Values from experiment

| formula | unit cell, lab-measured |
|---|---|
| K2AgSb (C2221) | a = 8.29 Å, b = 10.44 Å, c = 6.28 Å, 33.97 Å³ per atom |
| ErH9C4N2O8 (Pca21, 180 K) | a = 18.18 Å, b = 6.563 Å, c = 7.557 Å, 9.39 Å³ per atom |
| C16H12O2S2 (P21/c, 298 K) | a = 8.286 Å, b = 10.555 Å, c = 7.814 Å |
| UPb3 (Pm-3m) | a = 4.783 Å, 27.36 Å³ per atom |
| HoCo3B2 (P6/mmm) | c = 3.023 Å |
| Ag2ZnFeF7 (Imma, powder) | a = 7.359 Å, b = 10.409 Å, c = 7.706 Å |
| YTl5Co2N12O24 (Pn-3) | a = 10.6 Å, 13.53 Å³ per atom |
| FeGa3 (P42/mnm) | a = 6.262 Å, c = 6.556 Å |